The bandgap is 3.0 eV in Na6ZnSe4, against 1.93 eV in SrZnSiSe4.

The bandgap of trizinc diarsenide is 0.93 eV.

The bandgap in La2TiZnO6 amounts to around 3.9 eV.

The bandgap of ZnDy2S4 (3.1 eV) is narrower than that of zinc tantalate (ZnTa2O6) (4.36 eV).